Pb3Nb2O8
Band gap: 2.72 eV

Pb2.8SBr1.8I1.9
Band gap: 2.29 eV